| Crystal | E_g (eV) |
|---|---|
| LaZnAsO | 1.5 |
| Zn0.07Ga0.93N0.93O0.07 | 2.89 |
| Na6ZnS4 | 3.47 |
| Na2ZnSnS4 | 3.1 |